Bandgap
- GdScS3: 2.1 eV
- Sc2Se3: 2.13 eV
- Al2Sc: 0 eV
- ScVO4: 3.49 eV
- NaScTe2: 1.2 eV
- ScV6Sn6: 0 eV
- Co2Sc: 0 eV
- EuScCuS3: 1.63 eV
- ScTlS2: 1.51 eV
- Mg(ScS2)2: 3.0 eV